Reported measurements

## C4H2N10O7 (Pc, 173 K)
Experimental results
unit cell: a = 7.8 Å

## Cs2P4Pd3O14 (Cmc21, 298 K)
Experimental results
unit cell: a = 7.61 Å, b = 14.28 Å, c = 14.18 Å, 16.7 Å³ per atom

## Co2P2O7 (P21/c)
Experimental results
unit cell: 10.9 Å³ per atom

## Li6TeO6 (R-3)
Experimental results
unit cell: a = 7.92 Å, c = 6.96 Å, 9.7 Å³ per atom

## Ca2B3H13O13 (P-1)
Experimental results
unit cell: 8.1 Å³ per atom

## C16H14Br2N2O2 (P21/c, 296 K)
Experimental results
unit cell: a = 17.08 Å, b = 4.81 Å, c = 9.83 Å

## Ba3Pb5 (Cmcm)
Experimental results
unit cell: a = 11.15 Å, b = 9.05 Å, c = 11.38 Å

## CeCuGe (P6/mmm)
Experimental results
unit cell: c = 3.97 Å

## EuCo2As2 (I4/mmm, ThCr2Si2 type, 293 K)
Experimental results
unit cell: a = 3.93 Å, c = 11.51 Å

## Na2ZnSi3O8 (P21)
Experimental results
unit cell: 12.8 Å³ per atom

## EuNd2S4 (I-43d)
Experimental results
unit cell: a = 8.6 Å

## Tb5(SiSb)2 (Cmce)
Experimental results
unit cell: a = 15.05 Å, b = 7.87 Å, c = 7.91 Å

## Mg3Cr2Si3O12 (Ia-3d, powder, garnet, cubic)
Experimental results
unit cell: a = 11.59 Å

## CoMoH2SeO7 (P-1, 293 K)
Experimental results
unit cell: 11.3 Å³ per atom

## C4H5I (C2/c, 293 K)
Experimental results
unit cell: 13.2 Å³ per atom

## Nb5Te4 (I4/m)
Experimental results
unit cell: a = 10.23 Å, c = 3.72 Å, 21.6 Å³ per atom

## Sr4Cr3O9 (P3)
Experimental results
unit cell: a = 9.62 Å, c = 7.87 Å, 13.1 Å³ per atom

## YVO3 (Pnma, orthorhombic perovskite, Pbnm setting, 300 K)
Experimental results
unit cell: a = 5.28 Å, b = 5.61 Å

## BeSe (F-43m)
Experimental results
unit cell: a = 5.15 Å

## Zn0.9382Cd0.0618S (F-43m, 298 K)
Experimental results
unit cell: a = 5.44 Å

## Ba8Co7O21 (Fdd2)
Experimental results
unit cell: a = 11.48 Å, b = 17.46 Å, c = 19.89 Å, 13.8 Å³ per atom

## IrF4 (Fdd2, powder, 296 K)
Experimental results
unit cell: b = 9.25 Å

## Li0.06Ni0.94O (Fm-3m)
Experimental results
unit cell: a = 4.17 Å

## C5H4ClCuN (P21/c, 293 K)
Experimental results
unit cell: 11.4 Å³ per atom

## Na4UC3O11 (P-3c1, 293 K)
Experimental results
unit cell: a = 9.34 Å, c = 12.82 Å, 12.7 Å³ per atom

## C4H4BN5 (I41/a, 293 K)
Experimental results
unit cell: a = 7.13 Å, c = 14.74 Å, 13.4 Å³ per atom

## HC2S2N2 (C2/c, 291 K)
Experimental results
unit cell: 15.1 Å³ per atom

## Yb3S4 (Pnma)
Experimental results
unit cell: a = 12.71 Å, b = 3.8 Å, c = 12.88 Å, 22.2 Å³ per atom

## TiVO4 (P42/mnm)
Experimental results
unit cell: a = 4.58 Å

## SiNi2 (P63/mmc)
Experimental results
unit cell: a = 3.81 Å, c = 4.89 Å, 10.2 Å³ per atom

## Ba2Mn2Se2OF2 (I4/mmm, powder, 295 K)
Experimental results
unit cell: a = 4.28 Å, c = 19.59 Å

## Nb3Si (Pm-3m)
Experimental results
unit cell: a = 4.22 Å, 18.8 Å³ per atom